The band gap is 3.65 eV for Cs2NaYI6, 2.13 eV for Cs3Bi2Br4.44I4.56, 0.97 eV for SnSe0.67S0.3I0.03 and 3.2 eV for BiOIO3.